Another example is PbCrO4, with a bandgap of around 2.3 eV.

LaOI is a wide-gap material whose bandgap is around 4.82 eV.

ScNb(PbO3)2 has a wider bandgap (3.2 eV) than ThTeO (1.45 eV).

CeO2 has a wider bandgap (3.2 eV) than Bi2Ga4O9 (2.75 eV).

What is the bandgap of NpRh3? It has none, as it is a metal.

Np is metallic, so its bandgap is 0 eV.

What is the bandgap of Al2NpPd5? It has none, as it is a metal.

NiSc2 is a metallic conductor, and has no bandgap.